Experiments find that BaP2O6 (P212121) has a unit cell of a = 4.51 Å, b = 8.36 Å, c = 13.44 Å, 14.08 Å³ per atom.
Experiment gives Ni0.6Fe0.4Al2O4 (Fd-3m) a unit cell of a = 8.088 Å.
Experiments find that BH4CN (P-1, 100 K) has a unit cell of 7.76 Å³ per atom.
Experiments find that Ho7FeI12 (R-3, 293 K) has a unit cell of a = 15.297 Å, c = 10.625 Å, 35.89 Å³ per atom.
Experiment gives AuSeCl7 (P21/c) a unit cell of 27.64 Å³ per atom.
Experiments find that C8H12 (C2/c, 103 K) has a unit cell of b = 6.072 Å.
Experiments find that Ni4Mo (I4/m) has a unit cell of a = 5.72 Å, c = 3.564 Å.
Experiment gives Sn9GeTe10 (Fm-3m) a unit cell of a = 6.273 Å.